GaSe0.32Te0.68
Band gap: 1.77 eV

Nb2Se3
Band gap: 0 eV

Fe2SiSe4
Band gap: 0.66 eV

Al0.9In1.1Se3
Band gap: 2.3 eV

Rb2Ag2GeSe4
Band gap: 1.83 eV

InSb2Se4Br
Band gap: 1.35 eV